Table 6. Band gap of some solids
Material	E_g (eV)
MgSnN2	2.3
MgGeP2	2.0